For RuSbTe, the bandgap is 0.5 eV. E_g(Bi2Te2S) = 0.22 eV. PdSbTe is a metallic conductor, and has no bandgap. SnSe0.8Te0.2 exhibits a bandgap of around 0.6 eV. How wide is the bandgap in NaScTe2? It's about 1.2 eV. VAl(TeO4)2 possesses a bandgap of 2.9 eV.